As measured, TaSiAs (P4/nmm, nanostructure, 620 nm, in the basal plane, 300 K) is found to have a resistivity of 310 μΩ cm.

EuAuIn (Pnma, 295 K) was studied experimentally, and its resistivity equals 96 μΩ cm.